When B2W (P63/mmc, polycrystal) is measured, the unit cell is a = 2.984 Å, c = 13.886 Å.

When Ba2NiWO6 (Fm-3m) is measured, the unit cell is a = 8.066 Å, 13.12 Å³ per atom.

Researchers measured LaRu2P2 (I4/mmm, ThCr2Si2-type tetragonal) and found that its unit cell is a = 4.025 Å, c = 10.662 Å.

When Lu3ScAl12 (Pm-3m) is measured, the unit cell is a = 4.143 Å.